Reported measurements

| compound | highest zone-centre phonon [cm⁻¹], experimental |
|---|---|
| MgO (Fm-3m, powder, rocksalt) | 401 |
| K3NbO8 (I-42m, powder) | 840 |
| V2O5 (P21/m, powder) | 1017 |
| C6Cl4O2 (P21/c, powder) | 1690 |
| Si0.75Ge0.25 (Fd-3m, diamond-type random alloy, 300 K) | 502 |
| GaSe (P-6m2, epsilon (2H) layered polytype, 294 K) | 307.1 |
| CeVO4 (I41/amd) | 859 |
| ZnSe (F-43m, powder, zinc blende, 300 K) | 205 |